With a bandgap of 1.4 eV, Pb7Sb8S19 is a semiconductor. Pb2.8SBr1.8I1.9 exhibits a bandgap of around 2.29 eV. How wide is the bandgap in PbGa2S4? It's 2.38 eV. E_g(lead chloride) = 4.88 eV. With a bandgap of 1.48 eV, Pb9Sb22S42 is a semiconductor. Pb3Yb has no bandgap: it is a metal.